{"formula": "YbZn2Sb2 (P-3m1, subtracted, 295 K)", "source": "experimental", "thermal conductivity [W/(m K)]": 2.37}
{"formula": "KAg3Se2 (C2/m, 295 K)", "source": "experimental", "thermal conductivity [W/(m K)]": 0.4}
{"formula": "AlN (P63mc, 295 K)", "source": "experimental", "thermal conductivity [W/(m K)]": 341}
{"formula": "SrHfO3 (Pnma, at 300 K)", "source": "experimental", "thermal conductivity [W/(m K)]": 5.2}
{"formula": "CuInTe2 (I-42d, polycrystal, 98% dense, 300 K)", "source": "experimental", "thermal conductivity [W/(m K)]": 4.4}
{"formula": "NbO2 (I41/a, film, 52 nm, along c, 295 K)", "source": "experimental", "thermal conductivity [W/(m K)]": 2.9}
{"formula": "ScN (Fm-3m, 2.2e+21 carriers per cm³, subtracted, 295 K)", "source": "experimental", "thermal conductivity [W/(m K)]": 35}
{"formula": "MgAl2O4 (Fd-3m, 303 K)", "source": "experimental", "thermal conductivity [W/(m K)]": 23}
{"formula": "CaMg(CO3)2 (R-3, polycrystal, 300 K)", "source": "experimental", "thermal conductivity [W/(m K)]": 4.72}
{"formula": "NaY0.95Yb0.05W2O8 (I-4, in the basal plane, 295 K)", "source": "experimental", "thermal conductivity [W/(m K)]": 1.062}
{"formula": "Ge2Sb2Te5 (Fm-3m, 295 K)", "source": "experimental", "thermal conductivity [W/(m K)]": 0.63}
{"formula": "SrF2 (Fm-3m, 295 K)", "source": "experimental", "thermal conductivity [W/(m K)]": 8}
{"formula": "Zn5CdSe6 (F-43m, 295 K)", "source": "experimental", "thermal conductivity [W/(m K)]": 3.946}